Cu3Pd has a band gap of 0 eV. It is a metal.

CuNbO3 (monoclinic) possesses a band gap of about 2.0 eV.

Take the band gap of Sr2InO3CuSe to be about 1.88 eV.

The conduction band of Cu3NaSn2O6 lies about 2.2 eV above its valence band.

Cu2BaGeSe4 has a 1.88 eV band gap.

Consider Cu2V2O7, which has a band gap of approximately 2.2 eV.

Another example is CuInTe2, with a band gap of 0.95 eV.

Cu has a band gap of 0 eV. It is a metal.

Cu1.85Zn0.66Cd0.44SnS4.1 is a semiconductor with a band gap of 1.41 eV.

Take the band gap of CuInS0.8Se1.2 to be about 1.09 eV.